Cs3Sb1.7Bi0.3Cl9 is known to have a bandgap of about 2.85 eV. The conduction band of cadmium monoantimonide lies 0.45 eV above its valence band.